Reported measurements

Co0.2Ni0.8Zr2 (I4/mcm, 303 K) by measurement -> unit cell a = 6.48 Å, c = 5.28 Å
Mn2O3 (Pbca) by measurement -> unit cell a = 9.41 Å, b = 9.42 Å, c = 9.42 Å, 10.4 Å³ per atom
La4Se3O4 (Amm2) by measurement -> unit cell a = 8.58 Å
MgNi2 (P63/mmc, powder, 297 K) by measurement -> unit cell a = 4.83 Å, c = 15.82 Å
Fe(OH)2 (P-3m1, powder, 300 K) by measurement -> unit cell a = 3.27 Å, c = 4.6 Å
CsGaTe2 (C2/c) by measurement -> unit cell 38.4 Å³ per atom
Y3Sn3Au7 (P63/m, 293 K) by measurement -> unit cell a = 8.15 Å, c = 9.39 Å, 20.8 Å³ per atom
CeLiGe2 (Pnma, 200 K) by measurement -> unit cell c = 10.76 Å
SmTi2Al20 (Fd-3m, 298 K) by measurement -> unit cell a = 14.71 Å, 17.3 Å³ per atom
Cu0.635Ga0.6Ge0.39S2 (I-42d) by measurement -> unit cell a = 5.32 Å, c = 10.18 Å
CS2N2Cl (P21/c, 180 K) by measurement -> unit cell 18.8 Å³ per atom
PbBi2Te2S2 (R-3m, 21-layer polytype) by measurement -> unit cell a = 4.23 Å, c = 39.83 Å
Ba5P9 (Fdd2) by measurement -> unit cell a = 15.63 Å, b = 18.97 Å, c = 10.27 Å, 27.2 Å³ per atom
LaF3 (P-3c1) by measurement -> unit cell a = 7.19 Å, c = 7.37 Å, 13.7 Å³ per atom
AgInS2 (I-42d) by measurement -> unit cell a = 5.88 Å, c = 11.2 Å
C5H4NO2 (P21, 120 K) by measurement -> unit cell 9.7 Å³ per atom
Ag2PdO2 (Immm, powder) by measurement -> unit cell a = 3.01 Å
Ni0.88Fe0.12O (Fm-3m, film) by measurement -> unit cell a = 4.17 Å
Rb4Pb9 (P21/m) by measurement -> unit cell 40.3 Å³ per atom
YbNi2B2C (I4/mmm) by measurement -> unit cell a = 3.48 Å, c = 10.63 Å
AgC4O2N3H4 (C2/c, 220 K) by measurement -> unit cell 10.9 Å³ per atom
Ba2ThS6 (P42/nmc, 100 K) by measurement -> unit cell a = 5.48 Å, c = 15.99 Å, 26.7 Å³ per atom
SmSI (R-3m) by measurement -> unit cell a = 4.55 Å, c = 32.63 Å, 32.5 Å³ per atom
ZrCl4 (P2/c) by measurement -> unit cell 27.8 Å³ per atom